Cs2HfCl6 is an insulator whose band gap is 5.6 eV. Cs2Ga2S5 exhibits a band gap of 2.91 eV.